KCr0.25Al0.75As2O7 (P-1) | experimental | unit cell a = 6.243 Å, b = 6.349 Å, c = 8.153 Å
DyFe2.1Al0.9 (P63/mmc) | experimental | unit cell a = 5.204 Å, c = 16.652 Å
C6H4HgI2N3 (P-1, 298 K) | experimental | unit cell 16.13 Å³ per atom
Sc2.066W2.934Si4 (Pnma, 295 K) | experimental | unit cell a = 6.536 Å, b = 12.641 Å, c = 6.774 Å
MnTe2 (Pa-3) | experimental | unit cell a = 6.951 Å
P4Ru (P-1) | experimental | unit cell 15.44 Å³ per atom
BiPO4 (P21/c, powder, 300 K) | experimental | unit cell b = 6.942 Å
GeS (Pnma, orthorhombic layered, 300 K) | experimental | unit cell a = 10.494 Å, b = 3.642 Å, c = 4.305 Å
Cd2.94In0.06As2 (I41/acd, doped, tetragonal, 300 K) | experimental | unit cell a = 12.643 Å, c = 25.44 Å
La2Ni5C3 (P4/mbm, powder, tetragonal P4/mbm) | experimental | unit cell a = 8.327 Å, c = 4.024 Å
BaMgF4 (Cmc21, 250 K) | experimental | unit cell a = 4.127 Å, b = 14.514 Å, c = 5.82 Å, 14.53 Å³ per atom
GaPd2 (Pnma, 295 K) | experimental | unit cell a = 5.483 Å, b = 4.056 Å, c = 7.786 Å, 14.43 Å³ per atom